Experimental results

Task: give the experimental result for PbMoO4 (I41/a, 298.15 K).
Answer: standard entropy 166 J/(mol K)

Task: give the experimental result for B (R-3m, 298.15 K).
Answer: standard entropy 5.9 J/(mol K)